Measured properties

- Sr2Fe2O5 (Ima2): unit cell (experimental) a = 15.598 Å, b = 5.661 Å, c = 5.531 Å, 13.57 Å³ per atom
- Cs3TaO8 (I-42m, powder): unit cell (experimental) c = 8.343 Å
- Na2MgC2O6 (R-3): unit cell (experimental) a = 4.942 Å, c = 16.406 Å, 10.52 Å³ per atom
- GdCu5 (P6/mmm): unit cell (experimental) a = 5.036 Å, c = 4.102 Å, 15.02 Å³ per atom
- Ti0.5Nb1.5SC (P63/mmc, 300 K): unit cell (experimental) a = 3.288 Å, c = 11.418 Å
- EuBN2 (R-3c, 293 K): unit cell (experimental) a = 11.937 Å, c = 6.807 Å, 11.67 Å³ per atom
- SrN6 (Fddd): unit cell (experimental) a = 6.12 Å, b = 11.546 Å, c = 11.826 Å
- PS (C2/c): unit cell (experimental) 23.57 Å³ per atom